ZnFe4CoO8 is known to have an energy gap of approximately 1.31 eV.

E_g(CeFe2Al10) = 0.06 eV.